Band gap
- La(OH)SO4: 5.18 eV
- Na0.3K0.7Ag2PS4: 2.89 eV